Values from experiment

Experiments find that MgAl2O4 (Fd-3m, spinel) has an elastic constant C44 of 154.8 GPa.

Experiment gives NaF (Fm-3m, 298 K) an elastic constant C44 of 28.2 GPa.

Experiments find that Fe0.612Ni0.388 (Fm-3m) has an elastic constant C44 of 96 GPa.

Experiment gives Gd3Fe5O12 (Ia-3d) an elastic constant C44 of 74.1 GPa.

Experiment gives FeSi (P213, 6.5 K) an elastic constant C44 of 139.2 GPa.

Experiments find that MgCO3 (R-3c) has an elastic constant C44 of 58.4 GPa.

Experiment gives MgSiO3 (Pbca) an elastic constant C44 of 77 GPa.

Experiment gives Ta0.785W0.215 (Im-3m, 298 K) an elastic constant C44 of 85.27 GPa.

Experiment gives Pb3MgNb2O9 (Pm-3m) an elastic constant C44 of 68.5 GPa.

Experiment gives CsP(HO2)2 (P21/m) an elastic constant C44 of 8.1 GPa.

Experiment gives Li3N (P6/mmm) an elastic constant C44 of 17 GPa.

Experiment gives NaI (Fm-3m, 300 K) an elastic constant C44 of 7.33 GPa.